Laboratory data

- Cu (Fm-3m, fcc, 300 K): elastic constant C12 (measured) 120.9 GPa